Band gap
- silver(I) fluoride: 2.8 eV
- Ag₂GeS₃: 1.98 eV